BaZr0.92Fe0.08O3
Gap: 3.2 eV

ZnBi12O20
Gap: 2.69 eV

Ce2TeO2
Gap: 2.1 eV

Bi2O2(BO2(OH))
Gap: 2.85 eV

La2CoIrO6
Gap: 0.26 eV

Cu2O
Gap: 2.1 eV

Tm(IO3)3
Gap: 4.1 eV

RbPbCO3F
Gap: 4.1 eV

NaNbO3
Gap: 3.4 eV

LaCoPO
Gap: 0 eV